It takes approximately 1.13 eV to lift an electron across the forbidden gap of CuGa0.25In0.75Se2. With a forbidden gap of approximately 1.48 eV, Pb3Se2Br2 is a semiconductor. The forbidden gap of ytterbium monoselenide (YbSe) is approximately 1.35 eV. The conduction band of NaAsSe2 lies 1.87 eV above its valence band. Titanium diselenide has a 0.08 eV forbidden gap. CsCdCeSe3 (E_g = 2.4 eV) is a semiconductor. With a forbidden gap of 1.92 eV, SnS1.74Se0.26 is a semiconductor. SnSe0.7Te0.3 exhibits a forbidden gap of 0.64 eV. Nd4Se3O4 has a 1.87 eV forbidden gap. E_g(HfS1.36Se0.64) = 1.66 eV.